Bi2Se3 (R-3m, powder, rhombohedral R-3m to monoclinic C2/m): R-3m to C2/m, onset on compression | measured | value 10.1 GPa
Ag2Se (P212121): Pressure above which Ag2Se (P212121 at ambient pressure, then Pnma) is stable as its second high-pressure form, phase III (assigned to Cmcm in other work), which is metallic by resistivity | measured | value 16.5 GPa
Ag2HgI4 (I-4, 295 K): Approximate applied pressure (compression in a high-pressure cell, not biaxial strain) at which Ag2HgI4 dissociates into 2 AgI + HgI2; about the same from 295 to 370 K | measured | value 0.7 GPa
Al4SiC4 (P63mc, powder, 295 K): Zero-pressure bulk modulus B0 = -V dP/dV (positive: the cell volume shrinks under pressure), from a Birch fit with B0' fixed at 4.0 to cell volumes under quasi-hydrostatic compression up to 6 GPa at room temperature; uncertainty 10 GPa; the c axis is the more compressible | measured | value 182 GPa
EuB6 (Pm-3m): Quasi-hydrostatic pressure (compression, not biaxial strain) at which the ferromagnetic order of EuB6 collapses at 6-9 K; it stays ferromagnetic up to 18 GPa, and the order above is probably antiferromagnetic | measured | value 20 GPa
TiSe2 (P-3m1, trigonal HP1 to monoclinic C2/m HP2, 300 K): HP1 trigonal to HP2 monoclinic phase | measured | value 16 GPa
MgGeO3 (R-3, powder): Bulk modulus of ilmenite-type MgGeO3 from static compression, K = -V dP/dV (positive: the cell volume shrinks under pressure), as measured by Sato et al. 1977 | measured | value 187 GPa
LaS (Fm-3m, powder): Zero-pressure bulk modulus B0 = -V dP/dV of rock-salt LaS, from the measured decrease of its cell volume under pressure (with B' = 6.5); uncertainty 3 GPa | measured | value 89 GPa
PrO2 (Fm-3m, nanostructure, 295 K): Approximate pressure at which nanocrystalline fluorite PrO2 begins to transform to an orthorhombic alpha-PbCl2-type phase on compression at room temperature, marked by the appearance of new Raman peaks | measured | value 33 GPa
Bi (R-3m): Pressure at which Bi turns bcc (Bi-V) on static compression of a foil in helium; the transition is from the intermediate host-guest phase Bi-III, not directly from R-3m | measured | value 8.42 GPa
CaMg(CO3)2 (R-3, 295 K): Approximate pressure at which cation-ordered rhombohedral dolomite transforms to the high-pressure polymorph dolomite-II on compression at room temperature | measured | value 14 GPa
InP (F-43m, film, 100 nm): Young's modulus along [110] of In0.415Ga0.585P, that is InP with 58.5% of the In replaced by Ga. It is the directional modulus itself, not a change from InP and not the isotropic average; uncertainty 7 GPa | measured | value 108 GPa
SbI3 (R-3): Hydrostatic pressure at which the pressure coefficients of all Raman modes of SbI3 change; above it, up to the 2 GPa studied, every mode stiffens as pressure rises | measured | value 0.92 GPa
PbSe (Fm-3m, 300 K): Approximate room-temperature pressure at which rocksalt PbSe transforms on compression to the intermediate orthorhombic phase (treated as Cmcm in this source, assigned to Pnma by others) | measured | value 4.5 GPa
Au (Fm-3m): Lowest shock pressure at which fcc gold was seen to have partly transformed to bcc on the shock Hugoniot (shock-heated, not room temperature), 223 +/- 11 GPa. Only fcc was seen at the next lower pressure probed, 169 GPa, and fcc was gone by 262 GPa | measured | value 223 GPa
GaAs (F-43m, 300 K): Equilibrium hydrostatic pressure of the transition from zinc-blende GaAs-I to orthorhombic GaAs-II at 300 K (±1.5 GPa), bracketed from runs with rising and falling pressure; on compression the new structure is seen only several GPa higher | measured | value 12 GPa